LaNb3O9 is characterized by a band gap of around 3.22 eV. With a band gap of around 5.33 eV, Zn2BHO4 is an insulator.